Experimental results

CuAs7PS7Cl (P21/c, 123 K) | lab-measured | unit cell a = 9.531 Å, b = 13.201 Å, c = 13.563 Å
SrMnO3 (P63/mmc, ceramic, 6H hexagonal perovskite, 300 K) | lab-measured | unit cell a = 5.444 Å, c = 13.456 Å
Na2CoSiO4 (Pna21, powder, orthorhombic stuffed cristobalite, Pna21, 300 K) | lab-measured | unit cell a = 10.955 Å, b = 5.252 Å, c = 7.044 Å
TePb (Fm-3m) | lab-measured | unit cell a = 6.454 Å, 33.60 Å³ per atom
VCrNbTaWB5 (Cmcm) | lab-measured | unit cell a = 3.18 Å, b = 8.374 Å, c = 3.066 Å
Ca2Ga2GeO7 (P-421m, tetragonal melilite-type) | lab-measured | unit cell a = 7.896 Å, c = 5.207 Å
BaMn(CO3)2 (R-3m, powder) | lab-measured | unit cell a = 5.084 Å, c = 17.287 Å
LaCrO3 (Pnma, 11 K) | lab-measured | unit cell a = 5.472 Å, b = 7.749 Å, c = 5.509 Å, 11.68 Å³ per atom
Au4Mn (I4/m, tetragonal Ni4Mo-type) | lab-measured | unit cell a = 6.459 Å, c = 4.042 Å
PrMg2 (Fd-3m) | lab-measured | unit cell a = 8.689 Å, 27.33 Å³ per atom
CeIr3 (R-3m, rhombohedral PuNi3-type, hexagonal setting) | lab-measured | unit cell a = 5.294 Å, c = 26.213 Å
CaH12C4O10 (P-1, 298 K) | lab-measured | unit cell 9.00 Å³ per atom
C9H9NO4 (P-1, 100 K) | lab-measured | unit cell 9.14 Å³ per atom
SbPd2 (Cmc21, powder) | lab-measured | unit cell a = 3.366 Å, b = 17.523 Å, c = 6.929 Å
MoS2 (R3m, 3-layer polytype) | lab-measured | unit cell a = 3.17 Å, c = 18.38 Å
C6H6PO6N (P21, 100 K) | lab-measured | unit cell 10.17 Å³ per atom
InGeSbTe4 (R-3m, 21-layer polytype) | lab-measured | unit cell a = 4.213 Å, c = 41.035 Å
CuP2H4O4 (P21/c, 270 K) | lab-measured | unit cell 10.84 Å³ per atom
Cs2PdI2Br4 (I4/mmm) | lab-measured | unit cell a = 8.49 Å, c = 9.085 Å, 36.38 Å³ per atom
Yb2Ge2O7 (P41212) | lab-measured | unit cell c = 12.26 Å
LiNiVF6 (P42/mnm) | lab-measured | unit cell a = 4.631 Å
C12H20N2NiO12 (P-1, 100 K) | lab-measured | unit cell 8.73 Å³ per atom
Ba3LuRu2O9 (P63/mmc, 6-layer polytype, powder, 1.5 K) | lab-measured | unit cell a = 5.844 Å, c = 14.398 Å
Sn2P2S6 (Pc, ferroelectric monoclinic Pn, Pn setting) | lab-measured | unit cell a = 9.378 Å, b = 7.488 Å, c = 6.513 Å
BaAl2Te4 (I4/mcm) | lab-measured | unit cell a = 8.5 Å, c = 6.72 Å
SmMn2Ge0.2Si1.8 (I4/mmm) | lab-measured | unit cell a = 3.977 Å, c = 10.526 Å
Cs2Ag0.4Na0.6InCl6 (Fm-3m) | lab-measured | unit cell a = 10.511 Å
ZrTiF6 (Fm-3m) | lab-measured | unit cell a = 8.21 Å, 17.29 Å³ per atom
Rb2Al2B2O7 (P21/c, 293 K) | lab-measured | unit cell 14.91 Å³ per atom
LaNi2Ge2 (I4/mmm, powder, ThCr2Si2-type body-centred tetragonal, 300 K) | lab-measured | unit cell a = 4.186 Å, c = 9.904 Å
Fe0.96Ir0.04Si (P213, doped, cubic B20, 300 K) | lab-measured | unit cell a = 4.499 Å
Gd2In (P63/mmc, powder) | lab-measured | unit cell a = 5.413 Å, c = 6.756 Å